Consider Li2HfTeO6, which has a band gap of about 3.98 eV. The band gap of HfSiS is 0 eV, as it is metallic. HfS0.51Se1.49 possesses a band gap of approximately 1.35 eV. Hf2Rh is metallic, so its band gap is 0 eV. The valence and conduction bands of BaHf0.365Zr0.635S3 are separated by approximately 1.89 eV. For hafnium triselenide (HfSe3), the band gap is 1.02 eV.